Elemental lead (Pb) is a metal (E_g = 0 eV). Pb3Sb8S15 is a semiconductor. Its band gap is about 1.6 eV. Lead sulfide (PbS) is known to have a band gap of approximately 0.41 eV. For PbBi2Te4, E_g = 0.2 eV.